IrLaSi2 is metallic, so its band gap is 0 eV. RuSiTa has a band gap of 0 eV. It is a metal. PrAu2Si2 is a metal (E_g = 0 eV). The conduction band of MnSiN2 lies 3.5 eV above its valence band.